| Material | $E_g$ (eV) |
|---|---|
| SrGeO3 (Pm-3m) | 2.7 |
| silver(I) arsenate (Ag3AsO4) | 1.55 |